The band gap is 0 eV for NiZr, 0 eV for Ni3Th7, 0 eV for MgNi3C, 0 eV for ThNi2B2C, 0.2 eV for NdNiO3 and 3.76 eV for Sn0.97Ni0.03O2.